| Crystal | Band gap (eV) |
|---|---|
| rhenium trioxide | 0 |
| zinc rhodate | 2.2 |
| Ce2RhIn8 | 0 |
| lanthanum rhodium oxide (LaRhO3) | 1.6 |